The valence and conduction bands of Ba2ThS6 are separated by approximately 2.46 eV. BaZrS3 is known to have a band gap of 1.81 eV. The conduction band of BaBiTe3 lies approximately 0.26 eV above its valence band. It takes approximately 2.38 eV to lift an electron across the band gap of Ba2SnS5. BaYSi4N7 possesses a band gap of approximately 4.9 eV. The band gap of Ba3In2O5Cu2S1.5Se0.5 is 1.65 eV. Consider Ba3GeS5, which has a band gap of 3.0 eV. BaC6 is a metallic conductor, and has no band gap. With a band gap of 2.4 eV, BaSnS2 is a semiconductor. Ba3In2O5Cu2S0.5Se1.5 is a semiconductor with a band gap of 1.44 eV.